Sr2MgSi2O7 is an insulator with a band gap of around 7.0 eV.

Ba1.25Sr0.75ZnWO6 possesses a band gap of about 3.34 eV.